Values from experiment

Na (Im-3m, calorimetric) was studied experimentally, and its Debye temperature equals 152.5 K.